Some typical values of the band gap are 2.08 eV for CsPbPSe₄, 1.8 eV for Cs₂TiBr₆, 2.26 eV for CsSnCl1.5Br1.5 and 2.04 eV for Cs₃Sb₂I₉.